Rb₂Ag₂GeSe₄ and BaCdGeS₄ have bandgaps of 1.83 and 2.58 eV, respectively.

Consider ZnGeAs₂, which has a bandgap of 1.15 eV.

With a bandgap of 1.36 eV, GeS0.46Se0.54 is a semiconductor.